| Crystal | $E_g$ (eV) |
|---|---|
| C24H66N6O3Bi3I17 | 1.59 |
| Cu2PHO5 | 3.2 |
| C22H18NPCuI | 2.3 |
| C28H20F4N6 | 0.81 |
| lanthanum(III) hydride (LaH3) | 1.87 |
| C4H19Cs19Hg7N4Se19 | 2.1 |